Table 1. Bandgap of some solids
Material	Eg (eV)
Cs₂TeBr₆	2.2
SrGa₂Te₄	0.93